lanthanum tantalum oxynitride
Band gap: 2.0 eV

Ba₃Ta₂Se₉
Band gap: 1.6 eV

TaGe1.5Si0.5
Band gap: 0 eV

CsTaGeS₅
Band gap: 1.99 eV

CaTa₄O₁₁
Band gap: 4.4 eV

strontium tantalum oxynitride (SrTaO₂N)
Band gap: 2.1 eV

LaTa₃O₉
Band gap: 3.87 eV

ditantalum nitride (Ta₂N)
Band gap: 0 eV

GeTa₃
Band gap: 0 eV

Na₂Ta₄O₁₁
Band gap: 4.3 eV